Experimental results

Measurements on Rb6Ta4S25 (C2/c, 200 K) yield a unit cell of 26.71 Å³ per atom.